Hg3Bi2S2Cl8 has a 3.26 eV band gap. How wide is the band gap in HgCr2S4? It's 1.4 eV. Hg7InS6Cl5 possesses a band gap of about 2.54 eV. KHg is a metallic conductor, and has no band gap. Tl2HgGeSe4 has a 1.28 eV band gap. Hg3In2Te6 is a semiconductor whose band gap is about 0.72 eV.